Another example is Cu6Ge6O18, with a bandgap of around 3.47 eV. It takes 4.1 eV to lift an electron across the bandgap of TaO2F.